Table 2. Bandgap of some solids
Material	Eg (eV)
ErPdSb	0.28
sodium metaantimonate (NaSbO3)	3.6